| Compound | Eg (eV) |
|---|---|
| LiVCuO4 | 2.15 |
| VC | 0 |
| TlV6S8 | 0 |
| Lu0.5Dy0.5VO4 | 3.64 |
| Ti0.9688V0.0312O2 | 3.22 |
| Li2W2O7 | 4.03 |